Table 6. Band-gap energy of some solids
Material	$E_g$ (eV)
NaHfCuSe₃	1.3
Cu₂NiSnSe₄	1.1
PbBi₂Se₄	0.32
PbTe0.65Se0.35	0.3
Cu₂CeSe₃	0.22
BaGdCuSe₃	1.96